IrMo3 is metallic, so its band gap is 0 eV.

The conduction band of Ir3Si5 lies about 1.2 eV above its valence band.

LaIrGe3 is a metal ($E_g$ = 0 eV).

Ir4Lu5Si10 is a metal, with no band gap.